Take the band gap of LaMg0.6667Ta0.3333O3 to be 4.6 eV. The band gap in HgSO4 amounts to around 4.13 eV. Ca2V2O7 is a semiconductor whose band gap is about 2.67 eV. Bi2ClIO2 possesses a band gap of 1.86 eV. The valence and conduction bands of V2O3 are separated by around 0.6 eV. The band gap of CsMg0.25W1.75O6 is 3.5 eV.